Reported measurements

By experiment, one obtains for Cd4GeS6 (Cc, 293 K) a unit cell of 23.06 Å³ per atom.
By experiment, one obtains for Cs2KFeC6N6 (P21/c) a unit cell of 20.92 Å³ per atom.
Measurements on MgSiO3 (Pnma, orthorhombic perovskite (Pbnm), (Pbnm setting, 300 K) yield a unit cell of a = 4.778 Å, b = 4.931 Å, c = 6.901 Å.
Measurements on H4C3O (C2/c, 150 K) yield a unit cell of 9.31 Å³ per atom.